In3As2P is a semiconductor with an energy gap of 0.7 eV. How wide is the energy gap in MnP4 (C2/c)? It's around 0.28 eV. EuNi2P4 has an energy gap of 0 eV. It is a metal. Cu2PHO5 has an energy gap of about 3.2 eV. NiPS3 is a semiconductor with an energy gap of approximately 1.6 eV. $E_g$(ScP) = 1.1 eV. $E_g$(BaCd2P2) = 1.46 eV. The valence and conduction bands of NaGe3P3 are separated by 2.06 eV. Consider As0.19P0.81, which has an energy gap of approximately 0.2 eV. Li4P2S6 has an energy gap of 3.74 eV.